For RhTeCl, $E_g$ = 0.7 eV. Lead fluorochloride (PbClF) is an insulator with an energy gap of 5.2 eV. Another example is cesium nickel trichloride, with an energy gap of about 3.51 eV. Cs3Bi2I6Cl3 is a semiconductor. Its energy gap is about 2.07 eV.